Measured properties

| composition | smallest direct gap [eV], lab-measured |
|---|---|
| LiNbO3 (R3c, optical absorption) | 4.12 |
| Ga1.5Fe0.5O3 (C2/m, film, optical transmission) | 3.68 |
| Al0.326Ga1.674O3 (C2/m, film, generalized ellipsometry) | 5.34 |
| GeSe (Pnma, room-temperature absorption) | 1.15 |
| Cu4TiSe4 (F-43c, film, cubic, sulvanite-related 2x2x2 superstructure, spectroscopic ellipsometry) | 1.34 |
| Si0.084Ge0.891Sn0.025 (Fd-3m, diamond-type random alloy, photoreflectance, 300 K) | 0.95 |
| GaP (F-43m, E0 end point of the alloy series) | 2.78 |
| GdN (Fm-3m, film, rock salt, ferromagnetic, Fourier transform optical transmission, 6 K) | 0.9 |
| BaSnO3 (Pm-3m, film, 11.5 nm, perovskite, spectroscopic ellipsometry) | 3.55 |
| HfS3 (P21/m, nanostructure, monoclinic ZrSe3-type, UV-vis-NIR absorption) | 2.3 |
| Zn2Mo3O8 (P63mc, photoelectrochemical photocurrent spectrum) | 1.9 |
| SrTe (Fm-3m, optical spectroscopy) | 3.6 |